Laboratory data

## FePd3 (Pm-3m, nanostructure, 300 K): First-shell coordination of the In dopant in L1_2 FePd3 by In K-edge EXAFS: about 12 neighbours, all Pd and no Fe, so In takes the Fe site rather than the Pd site (nanoparticles with Pd/In = 89/11 and Pd/Fe about 70/30 by atoms)
Measured results
value: 12 Pd neighbours per In atom